EuIr₄In₂Ge₄
Band gap: 0.26 eV

In₂Se₃ (R3m)
Band gap: 1.35 eV

hexaindium heptasulfide (In₆S₇)
Band gap: 0.64 eV

indium(I) bromide (InBr)
Band gap: 2.13 eV

LaIn₃
Band gap: 0 eV

Ga0.4In1.6Se3
Band gap: 2.04 eV